Values from experiment

[experimental] InCuTe2 (I-42d, 295 K): Initial rise of the band gap with Al fraction x in CuIn1-xAlxTe2 at 295 K: the linear coefficient of Eg = 0.97 + 0.59x + 0.50x^2 eV, which describes gaps measured over x = 0 to 1 (positive: Al widens the gap): value = 0.59 eV per unit x
[experimental] HgTe (F-43m): Coefficient of the term linear in Zn fraction x in the empirical fit to measured band gaps of Hg1-xZnxTe, Eg (eV) = -0.3 + 0.0324 x^0.5 + 2.731 x - 0.629 x^2 + 0.533 x^3 + 5.3e-4 T (1 - 0.76 x^0.5 - 1.29 x), T in K. Positive means the Gamma6-Gamma8 gap rises as Zn replaces Hg. It is one term of the fit, not the whole slope: value = 2.731 eV per unit x